RbCuZrSe3 is known to have a forbidden gap of about 0.95 eV.

TlErP2Se6 has a forbidden gap of 2.13 eV.